Take the forbidden gap of CuTe2Br to be 1.2 eV. CuNb3O8 exhibits a forbidden gap of 1.3 eV. GaCuO2 (Pna21) exhibits a forbidden gap of 1.47 eV. Cu(NCS)2 (Eg = 1.3 eV) is a semiconductor. Ti0.995Cu0.005O2 is a wide-gap material. Its forbidden gap is 3.17 eV. CsAl0.33W1.67O6 is a wide-gap material whose forbidden gap is approximately 3.5 eV. The accepted value for the forbidden gap of CsAgTeS3 is 2.4 eV. Consider CsCu2Br3, which has a forbidden gap of 3.89 eV. Cs2SnI2Cl2 is a semiconductor whose forbidden gap is 2.62 eV. Take the forbidden gap of CsInTe2 to be 2.16 eV.